K0.5Bi0.5TiO3
Band gap: 3.01 eV

KTaN2
Band gap: 2.5 eV

K2Sn2S5
Band gap: 2.36 eV

KHfCuS3
Band gap: 1.7 eV

dipotassium tetrabromopalladate
Band gap: 1.82 eV

KSbS2
Band gap: 1.67 eV

KYbSiS4
Band gap: 2.34 eV

K2Cd(SeO3)2
Band gap: 4.77 eV

Hg4K
Band gap: 0 eV

Na2KSb
Band gap: 1.0 eV